Reported measurements

Ru3W2 (P63/mmc) by measurement -> unit cell a = 2.75 Å, c = 4.41 Å
BaY2NiO5 (Immm) by measurement -> unit cell a = 3.76 Å, b = 5.76 Å, c = 11.32 Å, 13.6 Å³ per atom
CaNiH3 (Pm-3m) by measurement -> unit cell a = 3.55 Å, 9.0 Å³ per atom
Sr2Mg17 (P63/mmc) by measurement -> unit cell a = 10.54 Å, c = 10.36 Å, 26.2 Å³ per atom